What is the band gap of YPt₂B₂C? It has none, as it is a metal.

UB₂ has no band gap: it is a metal.

What is the band gap of KZn₂BO₃Br₂? It is around 5.93 eV.

WB is a metallic conductor, and has no band gap.

B₆Si and Pb₂BO₃Br have band gaps of 0.5 and 3.33 eV, respectively.